The conduction band of CsCuBr₃ lies about 1.8 eV above its valence band. Eg(HgCr₂S₄) = 1.4 eV. PdCrO₂ is a metal, with no band gap. CdCr₂Se₄ (Eg = 1.3 eV) is a semiconductor.